Table 6. Band gap of some solids
Material	E_g (eV)
Ag₂S (monoclinic)	1.0
Ag₄Ge	0
Eu₃Ag₂Ge₂Se₈	2.0
AgAlSe₂	2.55
Ag₂SnSe₃	0.81
AgInTe₂	0.96
Ce(AgGe)₂	0
Ag₂O	1.2
MgAgSb	0.16
Ag₃CuS₂	1.05